For Ag4Ge, the band gap is zero. The accepted value for the band gap of Ag2ZnGeS4 is 2.5 eV. Copper cadmium germanium sulfide (Cu2CdGeS4) has a wider band gap (2.05 eV) than copper germanium sulphide (Cu2GeS3) (1.59 eV). The valence and conduction bands of rubidium germanium bromide (RbGeBr3) are separated by 2.74 eV. Eg(PbGa2GeS6) = 2.37 eV. Lithium metagermanate (Li2GeO3) possesses a band gap of approximately 6.0 eV. For SrIr4In2Ge4, the band gap is approximately 0.25 eV. Ag2In2GeSe6 is a semiconductor whose band gap is 1.55 eV. BaPt4Ge12 is metallic, so its band gap is 0 eV.